Laboratory data

NdLiGe2 (Pnma, 200 K) by measurement -> unit cell a = 7.773 Å